AgPbBiSe₃ and Cs₂ZnGe₃Se₈ have band gaps of 0.48 and 2.31 eV, respectively. Take the band gap of BaCdGeSe₄ to be about 1.77 eV. With a band gap of about 1.41 eV, SnS0.4Se1.6 is a semiconductor. GaSe0.32Te0.68 has a band gap of 1.77 eV. NaAsSe₂ (Eg = 1.87 eV) is a semiconductor.